Band gap
- CaNbO₂N: 2.0 eV
- La₂CaB₁₀O₁₉: 8.3 eV
- LiCaAlF₆: 12.65 eV
- CaAl₂S₄: 4.63 eV
- CaPt₃P: 0 eV
- Ca₅Ga₂Sb₆: 0.43 eV